KEuPSe₄ has a band gap of about 1.88 eV. K₆CdTe₄'s band gap is 2.51 eV. K₂Au₂SnS₄ possesses a band gap of about 2.78 eV. KAg₂PS₄ has a 2.92 eV band gap. $E_g$(KSnAsS₅) = 2.11 eV. Another example is KThCuS₃, with a band gap of 2.95 eV. KHfCuS₃ possesses a band gap of 1.7 eV. K₂Hg₃Ge₂S₈ is a semiconductor. Its band gap is approximately 2.7 eV. Going from KSb₅S₈ to KTaN₂, the band gap rises from 1.82 eV to 2.5 eV.